Band gap
- K2TiCu2S4: 2.04 eV
- Na2KSb: 1.0 eV
- K3Sb (α): 1.1 eV
- krypton: 11.61 eV
- La3Rh4Pb13: 0 eV
- lanthanum(III) iodide (LaI3): 3.3 eV